For RbPb2Cl5, E_g = 4.83 eV.

The band gap in rubidium germanium tribromide amounts to about 2.74 eV.

RbTiPO5 exhibits a band gap of 3.35 eV.

The conduction band of Rb2Sn2S8 lies 2.16 eV above its valence band.

RbNi2Se2 is metallic, so its band gap is 0 eV.

Consider RbNdTa2O7, which has a band gap of 4.54 eV.